Measurements on Pd0.36642Ag0.63358 (Fm-3m, film) yield a unit cell of a = 4.015 Å. Measurements on Ni2Si (Pnma, powder) yield a unit cell of a = 5.001 Å, b = 3.727 Å, c = 7.054 Å. By experiment, one obtains for NaLiNiPO4F (P21/c, 293 K) a unit cell of 10.54 Å³ per atom. Measurements on C (Immm) yield a unit cell of a = 9.026 Å, b = 9.083 Å, c = 15.077 Å, 10.30 Å³ per atom. By experiment, one obtains for AmN (Fm-3m, powder) a unit cell of a = 4.991 Å. By experiment, one obtains for Cd4As2I3 (Pa-3) a unit cell of a = 12.993 Å, 30.46 Å³ per atom. Measurements on LaAl3 (P63/mmc, powder) yield a unit cell of a = 6.662 Å, c = 4.609 Å. By experiment, one obtains for C2H4O4N5 (P21/c, 173 K) a unit cell of 9.19 Å³ per atom. Measurements on NiPt (P4/mmm, polycrystal) yield a unit cell of c = 3.601 Å. Measurements on Ga3Bi5Cl12 (R3c) yield a unit cell of a = 11.814 Å, c = 29.974 Å, 30.19 Å³ per atom. By experiment, one obtains for NdBMoO6 (P21/c, 292 K) a unit cell of 12.36 Å³ per atom. By experiment, one obtains for Dy2S3 (Pnma) a unit cell of a = 10.624 Å, b = 3.866 Å, c = 10.444 Å. Measurements on MgHOF (Pnma) yield a unit cell of a = 10.13 Å, b = 3.072 Å, c = 4.676 Å, 9.10 Å³ per atom. Measurements on Sr2TcO4 (I4/mmm, powder) yield a unit cell of a = 3.902 Å, c = 12.72 Å. By experiment, one obtains for C36H22Br2IN10 (P-1, 100 K) a unit cell of c = 18.524 Å. By experiment, one obtains for FeCo (Im-3m) a unit cell of a = 2.855 Å. Measurements on EuCuAs (P63/mmc, powder, hexagonal Ni2In-type, 20 K) yield a unit cell of a = 4.233 Å, c = 8.235 Å. Measurements on Ni0.2425Co0.2425Fe0.2425Cr0.2425Pd0.03 (Fm-3m, fcc solid solution, 300 K) yield a unit cell of a = 3.586 Å. Measurements on Yb2Se3O12 (P21/c) yield a unit cell of 16.63 Å³ per atom. By experiment, one obtains for Ni2Si (Pnma) a unit cell of a = 4.992 Å, b = 3.741 Å, c = 7.061 Å. By experiment, one obtains for PrFe2Si2 (I4/mmm) a unit cell of a = 4.021 Å, c = 10.026 Å, 16.21 Å³ per atom. By experiment, one obtains for Sm3NbS3O4 (Pna21) a unit cell of a = 6.689 Å, b = 14.216 Å, c = 7.663 Å, 16.56 Å³ per atom. By experiment, one obtains for CoIn2 (C2/c, 100 K) a unit cell of a = 9.367 Å, b = 5.264 Å, c = 10.034 Å. By experiment, one obtains for La4Te3N2 (Pnma) a unit cell of a = 7.466 Å, b = 11.842 Å, c = 11.607 Å.